How wide is the forbidden gap in ZrGeTe4? It's approximately 0.5 eV. With a forbidden gap of 1.36 eV, Ba2YInTe5 is a semiconductor. The forbidden gap in YCuTe2 amounts to 0.6 eV. With a forbidden gap of 2.19 eV, Rb2TeBr6 is a semiconductor. Tl2Te3 is a semiconductor with a forbidden gap of around 0.7 eV. Bi0.3Sb1.7Te3 possesses a forbidden gap of 0.2 eV. Take the forbidden gap of Ag2Te to be approximately 0.06 eV. How wide is the forbidden gap in HfGeTe4? It's 0.6 eV. The forbidden gap of ZrTe5 (0.07 eV) is narrower than that of CsBi4Te6 (0.1 eV).